What is the bandgap of CsH₃(SeO₃)₂? It is about 4.77 eV.

AgTlSe₂ has a 0.72 eV bandgap.

With a bandgap of 2.3 eV, Al0.9In1.1Se3 is a semiconductor.

Nb₅Se₄ is metallic, so its bandgap is 0 eV.